Table 7. Bandgap of some solids
Material	E_g (eV)
Ag2SrGeS4	1.73
cadmium aluminum sulfide	4.2
RuAsS	1.2
gadolinium fluorosulfide (GdSF)	2.53
Zr0.2Ti0.8S3	1.19
Cu2GeS2.4Se0.6	1.57
copper gallium disulfide	2.43
Tl3SbS3	1.8
cadmium thiochromite (CdCr2S4)	1.6
BaCu3GaS4	2.2